{"formula": "Co (P63/mmc, film, 2 nm): Saturation magnetisation of a 2 nm Co film with 15% Au, down from 1690 kA/m for the same film without Au", "source": "measured", "value [kA/m]": 1182}
{"formula": "Fe (Im-3m, powder): Change in the hyperfine magnetic field at an Fe nucleus (not the moment itself) caused by one Mg atom among its nearest neighbours, in bcc Fe with up to 5-7 at.% dissolved Mg; negative means a weaker field than at Fe with no Mg neighbour", "source": "measured", "value [kA/m]": -1760}
{"formula": "Co (P63/mmc, film, 2 nm): Saturation magnetisation of a 2 nm Co film with 10% Au, down from 1690 kA/m for the same film without Au", "source": "measured", "value [kA/m]": 1335}
{"formula": "Ir (Fm-3m, film): Saturation magnetization of the magnetically active part of the Co layers (excluding a 0.4 nm dead thickness per layer) in sputtered [Ir 0.6 nm/Co t/Ir 0.6 nm]x3 multilayers, from the slope of moment per area against Co thickness t at fixed Ir thickness; close to that of bulk Co", "source": "measured", "value [kA/m]": 1440}
{"formula": "MnGaCo2 (Fm-3m, film, 40 nm, 300 K): Room-temperature (300 K) saturation magnetisation of a 40 nm Co2MnGa(001) film on MgO, similar to the 760 kA/m of an 80 nm film", "source": "measured", "value [kA/m]": 752}